For Bi2InTaO7, the bandgap is 2.81 eV. Bi4O7 is known to have a bandgap of 1.82 eV.